As measured, SnRh (P213) is found to have a unit cell of a = 5.13 Å, 16.9 Å³ per atom.
K3VO8 (I-42m, powder) was studied experimentally, and its unit cell equals a = 6.69 Å, c = 7.71 Å.
InI (Cmcm) was studied experimentally, and its unit cell equals a = 4.76 Å, b = 12.78 Å, c = 4.91 Å, 37.4 Å³ per atom.
Mg0.6Ni0.4Al2O4 (Fd-3m) was studied experimentally, and its unit cell equals a = 8.06 Å.
Sr0.88Y0.08TiO3 (Pm-3m) was studied experimentally, and its unit cell equals a = 3.9 Å.
As measured, C10H16CoO10 (P-1, 293 K) is found to have a unit cell of 9.0 Å³ per atom.
As measured, GdNiAl3 (Pnma, polycrystal) is found to have a unit cell of b = 4.07 Å.
As measured, U3O8 (C222) is found to have a unit cell of a = 6.7 Å, b = 11.95 Å, c = 4.14 Å, 15.1 Å³ per atom.
As measured, CeNiGe2 (Cmcm, orthorhombic CeNiSi2-type, 300 K) is found to have a unit cell of a = 4.26 Å, b = 16.81 Å, c = 4.21 Å.
As measured, Tb2FeSi2 (C2/m) is found to have a unit cell of 19.2 Å³ per atom.
ErSi2Ni (Cmcm, 295 K) was studied experimentally, and its unit cell equals a = 3.94 Å, b = 16.5 Å, c = 3.93 Å, 16.0 Å³ per atom.
GdBiPt (F-43m) was studied experimentally, and its unit cell equals a = 6.68 Å.
HgMo6Cl14 (Pn-3) was studied experimentally, and its unit cell equals a = 12.71 Å, 24.4 Å³ per atom.
YNi3 (R-3m, polycrystal) was studied experimentally, and its unit cell equals a = 4.98 Å, c = 24.45 Å.
Ba0.5Pb0.5S (Fm-3m) was studied experimentally, and its unit cell equals a = 6.18 Å.
As measured, Ca2Nb2O7 (Pna21) is found to have a unit cell of a = 26.46 Å, b = 7.69 Å, c = 5.5 Å, 12.7 Å³ per atom.
Mn3RhGe (P213, powder, 1.5 K) was studied experimentally, and its unit cell equals a = 6.6 Å.
CsMnC3N3 (Fm-3m, 293 K) was studied experimentally, and its unit cell equals a = 10.61 Å, 18.6 Å³ per atom.
As measured, Cd2H9C6N12Cl (Pnma, 293 K) is found to have a unit cell of a = 16.56 Å, b = 10.1 Å, c = 7.9 Å, 11.0 Å³ per atom.
Cs3TaO8 (I-42m, powder) was studied experimentally, and its unit cell equals a = 7.39 Å.
ZnS (P63mc) was studied experimentally, and its unit cell equals a = 3.82 Å, c = 6.26 Å, 19.8 Å³ per atom.
As measured, La2MgGeO6 (R3) is found to have a unit cell of a = 5.51 Å, c = 13.33 Å.
As measured, Cs2NaTiCl6 (Fm-3m, powder) is found to have a unit cell of a = 10.39 Å.
Ce0.6Sn0.4O2 (Fm-3m) was studied experimentally, and its unit cell equals a = 5.36 Å.